{"formula": "HfGeO4 (I41/a, powder): Pressure derivative B0' = dB/dP of the isothermal bulk modulus, from the scheelite cell's volume against pressure up to 19.0 GPa, fitted with B0 = 242 GPa (positive: the crystal stiffens as it is compressed)", "source": "measured", "value [1]": 4.8}
{"formula": "BaSnO3 (Pm-3m): Pressure derivative of the bulk modulus, B0' = dB/dP, of cubic BaSnO3 under pressure up to 15 GPa (positive means it stiffens on compression; Murnaghan fit with B0 = 178.39 GPa; uncertainty 0.56)", "source": "measured", "value [1]": 4.68}
{"formula": "GaP (F-43m, nanostructure): Internal parameter u (Ga-P bond length along c divided by c) of GaP grown in the wurtzite structure instead of zinc blende; ideal tetrahedra would give 0.375", "source": "measured", "value [1]": 0.37385}
{"formula": "Ti (P6/mmm): Axial ratio c/a of omega-Ti under compression up to 8.1 GPa at room temperature, found to stay constant with pressure at about this value", "source": "measured", "value [1]": 0.6125}
{"formula": "Li3P (P63/mmc, powder, hexagonal Na3As-type, 300 K): B' at zero pressure, third-order Birch-Murnaghan fit", "source": "measured", "value [1]": 6}
{"formula": "GaAgSe2 (I-42d): Most negative mode Grüneisen parameter (-dln(frequency)/dln(volume)) of the transverse acoustic phonons of AgGaSe2 measured along [100] and [001], reached at wave vectors close to the zone centre (negative: the mode softens under pressure)", "source": "measured", "value [1]": -10}
{"formula": "Mg (P63/mmc, 295 K): Room-temperature electrical resistance of Mg at 10,000 kg/cm2 (0.98 GPa) divided by that at one atmosphere, R/R0 (a ratio of resistances; below 1 is a fall)", "source": "measured", "value [1]": 0.953}
{"formula": "Na (Im-3m, 298 K): Thermodynamic Grüneisen parameter (dimensionless, not the expansion coefficient) of bcc sodium at 298 K under a hydrostatic pressure of 30 kbar, down from 1.21 at zero pressure", "source": "measured", "value [1]": 0.94}
{"formula": "BaSnO3 (Pm-3m, powder, cubic perovskite, 300 K): B0' from third-order Birch-Murnaghan fit", "source": "measured", "value [1]": 5.4}
{"formula": "MnS2 (Pa-3, powder): Pressure derivative B' = dB/dP of the bulk modulus of pyrite-type MnS2, from a Birch-Murnaghan fit of cell volume under hydrostatic compression (not uniaxial stress) up to 11.7 GPa at room temperature; positive means it stiffens on compression", "source": "measured", "value [1]": 5.1}
{"formula": "MoN (P63mc, powder): Fraction of the 6c nitrogen sites occupied by oxygen in delta-MoN with 10.8% of all N replaced by O; the other (2b) nitrogen site holds no oxygen", "source": "measured", "value [1]": 0.144}
{"formula": "C (Fd-3m): Mode Grüneisen parameter, -dln(frequency)/dln(volume), of the zone-centre optical phonon, averaged over 0 to 140 GPa of hydrostatic pressure with the volume measured directly; positive means the frequency rises under compression", "source": "measured", "value [1]": 0.97}
{"formula": "BiI3 (R-3, powder, trigonal BiI3-type (hR24)): B0' from Murnaghan-type equation of state", "source": "measured", "value [1]": 8.1}
{"formula": "MoN (P63mc, polycrystal): Pressure derivative dB_S/dP of the adiabatic bulk modulus of polycrystalline δ-MoN (B_S0 = 360.0 GPa), from sound velocities under pressure; positive means stiffening under compression; uncertainty 0.2", "source": "measured", "value [1]": 3.4}
{"formula": "MnZn3 (Pm-3m): Axial ratio c/a that Cu3Au-type MnZn3 takes on when it orders antiferromagnetically below 130 K (c/a is 1 in the cubic paramagnetic state, so c becomes shorter than a)", "source": "measured", "value [1]": 0.95}
{"formula": "Mg1.81Fe0.19SiO4H0.024 (Imma, wadsleyite, 300 K): first pressure derivative of adiabatic bulk modulus at ambient conditions, Voigt-Reuss-Hill average", "source": "measured", "value [1]": 5.1}
{"formula": "MgF2 (P42/mnm, 295 K): Pressure derivative of the adiabatic bulk modulus (Reuss average), dK_S/dP, of rutile-type MgF2 at room temperature, from data between ambient pressure and 7.4 GPa; positive means it stiffens under hydrostatic pressure (K_S = 105.1 GPa at zero pressure)", "source": "measured", "value [1]": 4.14}
{"formula": "Mg14Si5O24 (Pbam, anhydrous phase B): B0 prime, earlier experiment", "source": "measured", "value [1]": 5.5}
{"formula": "Cu (Fm-3m, 295 K): Ratio R(p)/R(1 atm) of copper's electrical resistance at a pressure of 20,000 kg/cm2 (1.96 GPa) to that at one atmosphere, at room temperature; below 1 means that it falls under pressure. A resistance ratio, not corrected for the change of dimensions", "source": "measured", "value [1]": 0.965}
{"formula": "TiC (Fm-3m, powder): Pressure derivative dK/dP of the isothermal bulk modulus of the cubic phase at 300 K, in an equation of state with K0 = 235 GPa (positive: stiffens under compression; no uncertainty given)", "source": "measured", "value [1]": 6.5}
{"formula": "Si (Fd-3m, 295 K): elastoresistivity coefficient m11 (relative change of the resistivity along [100] per unit of tensile strain along [100], with the other strains zero; positive means that it rises) of p-type silicon, at room temperature", "source": "measured", "value [1]": 9.5}
{"formula": "B6O (R-3m): isothermal Anderson-Grüneisen parameter δT = dln(thermal expansion coefficient)/dln(volume) (positive where compression lowers the expansion coefficient), as one constant fitted up to 6 GPa and 2700 K", "source": "measured", "value [1]": 6}
{"formula": "Bi2Se3 (R-3m, powder, rhombohedral Bi2Te3-type, 300 K): B0' from third-order Birch-Murnaghan fit to the measured equation of state below 8 GPa", "source": "measured", "value [1]": 5.1}
{"formula": "Ta (Im-3m, 295 K): Electrical resistance of tantalum at room temperature under a nominal pressure of 50,000 kg/cm2 (4.9 GPa on Bridgman's 1952 scale), as the ratio R/R0 to its resistance at 1 atm (below 1 means pressure lowers it; resistance, not corrected to resistivity)", "source": "measured", "value [1]": 0.929}
{"formula": "Ag (Fm-3m): Volume size factor of Al in fcc Ag, (1/V)(dV/dx) in the dilute limit with x the Al atom fraction (negative: Al contracts the lattice)", "source": "measured", "value [1]": -0.0918}
{"formula": "TiO2 (I41/amd, 298 K): Pressure derivative dB/dP of the isothermal bulk modulus of anatase at zero pressure (uncertainty 1.0), from a Birch fit to volumes up to 4 GPa of hydrostatic pressure with B0 = 179 GPa; positive means that it stiffens as pressure rises", "source": "measured", "value [1]": 4.5}
{"formula": "Zn(CN)2 (Pn-3m, powder, cubic): B0', earlier experiment (ref. 3)", "source": "measured", "value [1]": -6}
{"formula": "CaCl2 (Pnnm): Spontaneous orthorhombic strain (e1 - e2)/2 of Pnnm CaCl2 relative to the tetragonal rutile structure (P42/mnm), where it is zero, at room temperature (positive: a longer than b)", "source": "measured", "value [1]": 0.014}
{"formula": "Zn(CN)2 (Pn-3m, powder, cubic, head-to-tail disordered cyanide, 300 K): B0' at zero pressure, third-order Birch-Murnaghan", "source": "measured", "value [1]": -4}
{"formula": "AgGaSe2 (I-42d): Most negative mode Grüneisen parameter of the transverse acoustic phonons of AgGaSe2 close to the zone centre, under hydrostatic pressure (not biaxial strain); negative means the frequency falls as the crystal is compressed", "source": "measured", "value [1]": -10}
{"formula": "Al2O3 (R-3c, 1873 K): ratio of the surface free energy of the (11-20) face to that of the (0001) face at 1600 °C", "source": "measured", "value [1]": 1.12}
{"formula": "Zn (P63/mmc, 300 K): Mode Grüneisen parameter -d(ln ω)/d(ln V) of the transverse acoustic Σ3 phonon of hcp Zn (the branch whose slope gives C44) at q/qmax = 0.075, constant for pressures below 6.8 GPa at 300 K; positive means the mode stiffens under compression", "source": "measured", "value [1]": 2.25}